{"formula": "Tm (P63/mmc)", "source": "experimental", "Young's modulus [GPa]": 74}
{"formula": "AuSn (P63/mmc)", "source": "experimental", "Young's modulus [GPa]": 71}
{"formula": "Ti5Si4 (P41212, polycrystal)", "source": "experimental", "Young's modulus [GPa]": 241}
{"formula": "Ni0.54Cu0.46 (Fm-3m, film)", "source": "experimental", "Young's modulus [GPa]": 163}
{"formula": "UB2 (P6/mmm, polycrystal)", "source": "experimental", "Young's modulus [GPa]": 316}
{"formula": "Ti0.8Hf0.2N (Fm-3m, film)", "source": "experimental", "Young's modulus [GPa]": 447}
{"formula": "Ti0.75Nb0.25C (Fm-3m)", "source": "experimental", "Young's modulus [GPa]": 497}
{"formula": "Ti0.93Nb0.07C (Fm-3m)", "source": "experimental", "Young's modulus [GPa]": 481}
{"formula": "ZrN (Fm-3m, film)", "source": "experimental", "Young's modulus [GPa]": 314}
{"formula": "Ti0.38Ta0.53V0.09C (Fm-3m)", "source": "experimental", "Young's modulus [GPa]": 542}
{"formula": "NbC0.87 (Fm-3m, 298 K)", "source": "experimental", "Young's modulus [GPa]": 438}
{"formula": "Zn8Cu5 (I-43m, polycrystal)", "source": "experimental", "Young's modulus [GPa]": 187}
{"formula": "V3Si (Pm-3n)", "source": "experimental", "Young's modulus [GPa]": 213}
{"formula": "Sn (I41/amd)", "source": "experimental", "Young's modulus [GPa]": 50}
{"formula": "TaNbCr2O8 (P42/mnm)", "source": "experimental", "Young's modulus [GPa]": 291}
{"formula": "Al2O3 (R-3c)", "source": "experimental", "Young's modulus [GPa]": 405}
{"formula": "Fe4N (Pm-3m, film)", "source": "experimental", "Young's modulus [GPa]": 203}
{"formula": "CuSbSe2 (Pnma)", "source": "experimental", "Young's modulus [GPa]": 53}